What is the band gap of LaGaS2O? It is approximately 3.0 eV. Consider CsSc(SeO3)2, which has a band gap of around 5.2 eV.